(K3I)SmB12(GaS4)3 has a 2.35 eV gap. The gap in CaI2 amounts to approximately 6.0 eV. It takes about 2.29 eV to lift an electron across the gap of Pb2.8SBr1.8I1.9. How wide is the gap in Pb0.1Cd0.9I2? It's around 2.96 eV.